Table 6. Band gap of some solids
Material	E_g (eV)
ErNi0.96Sb	0.1
LuNi₄P₂	0
LaNi₉Si₄	0
LaNi	0
CsNiI₃	1.47
V₃Ni	0
cesium nickel trichloride (CsNiCl₃)	3.51
ScNiSb	0.38
UAl₃Ni₂	0
CaNi₂	0